Band gap
- Ce₂SiS₅: 2.34 eV
- UAl₂Si₂: 0 eV
- Ba0.928Ca0.072Si2: 1.17 eV
- Al₄SiC₄: 2.5 eV
- Ce₅Si₃: 0 eV
- NbRuSi: 0 eV